antimony telluride
Band gap: 0.3 eV

Cs3Bi1.2Sb0.8Br9
Band gap: 2.47 eV